Values from experiment

## GdPb3 (Pm-3m, powder)
Measured results
formation enthalpy: -180 kJ/mol

## Pd0.95In0.05 (Fm-3m, 320 K)
Measured results
formation enthalpy: -11 kJ/mol

## YMg2 (P63/mmc)
Measured results
formation enthalpy: -43 kJ/mol

## AmO2 (Fm-3m, 298 K)
Measured results
formation enthalpy: -932 kJ/mol

## CuBr (F-43m, powder, 298.15 K)
Measured results
formation enthalpy: -106 kJ/mol

## GaP (F-43m, from red phosphorus, at 298 K, by solution calorimetry in liquid tin)
Measured results
formation enthalpy: -103 kJ/mol

## Nd(HO)3 (P63/m, powder, 298.15 K)
Measured results
formation enthalpy: -1400 kJ/mol

## Cs2NaYCl6 (Fm-3m, ideal cryolite (elpasolite), cubic, 298 K)
Measured results
formation enthalpy: -2400 kJ/mol

## Ag3Sn (Pmmn, extrapolated from measurements at 327 to 427 K, at 298 K, by electromotive force measurements)
Measured results
formation enthalpy: -19 kJ/mol

## Cu10Ni49Sn41 (P63/mmc, 298 K)
Measured results
formation enthalpy: -2890 kJ/mol

## MoOF4 (P21/c)
Measured results
formation enthalpy: -1380 kJ/mol

## Hg2SO4 (P2/c, 298.15 K)
Measured results
formation enthalpy: -740 kJ/mol